Laboratory data

| compound | value [GPa], measured |
|---|---|
| Si2Mo (I4/mmm, powder, 295 K): Bulk modulus from the fall of cell volume under pressure up to 41.1 GPa at room temperature (Birch-Murnaghan fit with pressure derivative B' = 4; uncertainty 2.1 GPa) | 222.1 |
| La3Ni2O7 (Cmcm, powder, bilayer Ruddlesden-Popper, 300 K): Amam to Fmmm | 12.3 |
| ZrO2 (P42/nmc, nanostructure, 295 K): Pressure at which undoped tetragonal ZrO2 begins its continuous transformation towards the cubic fluorite structure, on compression at room temperature | 8 |
| RuO2 (P42/mnm): Critical pressure above which rutile RuO2 distorts continuously (second order, ferroelastic) to the orthorhombic CaCl2 type, on compression in neon at room temperature, from a fit of the octahedral tilt angle | 12.8 |
| GaP (F-43m, zincblende): zincblende to GaP-II, onset on compression | 22 |
| TePb (Fm-3m, powder): Pressure at which PbTe transforms to the CsCl-type (Pm-3m) structure on compression; it is reached from rocksalt through an intermediate orthorhombic Pnma phase that forms at 6.6 GPa | 18.4 |
| MgMn2O4 (I41/amd, powder, tetragonal spinel): tetragonal spinel to orthorhombic CaMn2O4-type, inversion 0.4 | 14.4 |
| Si3N4 (Fd-3m, powder): Volume compression of spinel Si3N4 under hydrostatic pressure, given as the zero-pressure bulk modulus B0 = -V dP/dV (positive: the cell shrinks), from a Birch fit to room-temperature volumes below 20 GPa with B0' fixed at 4; uncertainty 3 GPa | 309 |
| MnS2 (Pa-3): Upper end of the pressure range (4 to 12 GPa) over which dilute Fe2+ (2% or less) in place of Mn in MnS2 changes from high spin, its state at ambient pressure, to low spin as pressure rises | 12 |
| YbH2 (Pnma, powder): Pressure (quasi-hydrostatic compression, not uniaxial stress) at which orthorhombic Pnma ytterbium dihydride, measured as the deuteride, starts to transform to the hexagonal P63/mmc phase on raising the pressure near room temperature; the sluggish transition ends slightly above 26 GPa | 20 |
| BaTiO3 (P4mm, powder, 290 K): Hydrostatic pressure (approximate) above which ferroelectric tetragonal BaTiO3 turns cubic on compression at 290 K, with c/a dropping from 1.004 to 1 | 2.6 |
| GaAgO2 (R-3m, 3-layer polytype, powder, 295 K): Approximate pressure at which R-3m delafossite AgGaO2 first transforms on compression at room temperature, to a distorted (leaning delafossite) phase assigned to monoclinic C2/c | 10.5 |